The bandgap of ScRuSi is 0 eV, as it is metallic. ZnSc2Se4 (Eg = 1.35 eV) is a semiconductor.